It takes approximately 1.95 eV to lift an electron across the gap of Na₈Mn₂(Ge₂Se₆)₂. Another example is MnAs₃H₄S₆N, with a gap of about 2.08 eV. MnGa₂Se₄ is characterized by a gap of 2.5 eV. The gap is 2.19 eV in Cs₂MnP₂Se₆, against 1.19 eV in Li₃CaMnN₃. Mn₃TeO₆ is a semiconductor. Its gap is about 2.6 eV. MnB is a metal, with no gap. LaMg is a metal (Eg = 0 eV). The valence and conduction bands of Mg₂Ge are separated by about 0.54 eV. How wide is the gap in MgBr₂? It's 8.2 eV.